ZrIr2
Band gap: 0 eV

iridium diphosphide (IrP2)
Band gap: 1.1 eV

iridium triiodide (IrI3)
Band gap: 1.49 eV

Nb3Ir
Band gap: 0 eV

EuIr2
Band gap: 0 eV

UIr3
Band gap: 0 eV